CsCuBr₃ is a semiconductor with a gap of 1.8 eV. Mo₆S₆Br₂ has a gap of 0 eV. It is a metal. Cs₂AgTlBr₆ (E_g = 0.95 eV) is a semiconductor. E_g(K₂TeBr₆) = 2.17 eV.